Forbidden gap
- Ba₂Pt₉B₆: 0 eV
- Ba2As2S4.8Se0.2: 1.92 eV
- BaGa₄Se₇: 2.64 eV
- Ba₂TbBiO₆: 0.92 eV
- Li₂BaGeSe₄: 2.4 eV
- Ba₂La₂Zn(WO₆)₂: 3.75 eV